Experimental results

WO3 (Pm-3m, powder): Unit-cell volume per W atom of cubic WO2.40F0.60 (one O in five replaced by F); it grows with F content, from 55.48 A^3 in cubic WO2.58F0.42 | experimental | value 55.85 A^3
TaC (Fm-3m, powder, 1073 K): Volume of the cubic unit cell when heated to 1073 K under 14.7 GPa (± 0.12 A^3). It is larger than the 84.81 A^3 measured at 296 K under nearly the same pressure, 14.5 GPa | experimental | value 85.49 A^3
ZnCl2 (Pna21): Measured volume of two formula units (one cell) of ZnCl2 in the layered P42/nmc (γ) form, against 303.59 A^3 for four formula units in the Pna21 (δ) form, so about 3.8% less per formula unit | experimental | value 146.07 A^3
Al2SiO5 (P-1): Unit-cell volume of kyanite (four formula units) at 4.56 GPa hydrostatic pressure, down from 293.31 A^3 at ambient pressure | experimental | value 286.73 A^3
LaNbO4 (C2/c, powder, 293 K): Unit-cell volume (4 formula units) of monoclinic LaNbO4 with 25% of Nb replaced by Sb, at 20 °C | experimental | value 337.58 A^3
Fe3P (I-4, polycrystal): Unit-cell volume (32-atom I-4 cell) at ambient conditions of Fe3P with half of its P replaced by S, Fe3(P0.5S0.5); an absolute volume, not a change. The volume varies roughly linearly with S content between Fe3P and Fe3S | experimental | value 373.02 A^3